RbSb has a 0.88 eV band gap. Sb4Br2O5 is a wide-gap material. Its band gap is about 3.4 eV. CeSb is a metal, with no band gap. The band gap is 0.69 eV in CoSbS, against 0.35 eV in BaGa2Sb2. CuPb13Sb7S24 is known to have a band gap of 1.44 eV.